In the laboratory, Nb4Ni2C (Fd-3m, powder) shows a unit cell of a = 11.64 Å. According to lab measurements, Mn2VGa (Fm-3m, polycrystal) has a unit cell of a = 5.914 Å. According to lab measurements, Zr1.6Nb0.4AlC (P63/mmc) has a unit cell of a = 3.267 Å, c = 14.451 Å. According to lab measurements, H8C5S2O3 (P21/c, 150 K) has a unit cell of 11.37 Å³ per atom.